Take the band gap of cerium sesquioxide to be about 2.4 eV.

CsCuCe2S6 and KCeSiS4 have band gaps of 2.0 and 2.68 eV, respectively.

The band gap of CeNiAsO is 0 eV, as it is metallic.

For cerium(III) nitride (CeN), the band gap is zero.

CeSn3 is a metal ($E_g$ = 0 eV).